Consider CaTiO₃, which has a gap of 3.5 eV. Bi₂O₂(BO₂(OH)) has a gap of 2.85 eV. FeCr₂O₄ is known to have a gap of approximately 2.5 eV. Sn₃PO₅F is known to have a gap of approximately 3.62 eV.